The forbidden gap is 1.8 eV for K7NbAs4, 0 eV for Nb2GeC, 0 eV for NbSe2, 4.4 eV for YNbO4, 0 eV for Nb2P5, 0 eV for Nb3Be, 1.8 eV for Hg2Nb2O7, 2.88 eV for PbBi2Nb2O9, 0 eV for NbB and 2.05 eV for FeNbO4.